YInO3 is a wide-gap material whose gap is 3.8 eV.

The gap of Rh2Y3 is 0 eV, as it is metallic.

The gap of YFe2SiC is 0 eV, as it is metallic.

The gap in Cu3YS3 amounts to 1.78 eV.

Y2Cl3 is known to have a gap of approximately 1.14 eV.

YPtSb is a narrow-gap material with a gap of 0.16 eV.